Values from experiment

C12H10N3O6V (P21/c, 293 K) by measurement -> unit cell a = 14.497 Å, b = 7.371 Å, c = 14.625 Å
Ta(ICl)2 (Immm, 295 K) by measurement -> unit cell c = 9.937 Å
LiBH3C2NF4 (P21/c, 110 K) by measurement -> unit cell 11.87 Å³ per atom
C20H8N2S4 (P21, 298 K) by measurement -> unit cell c = 13.718 Å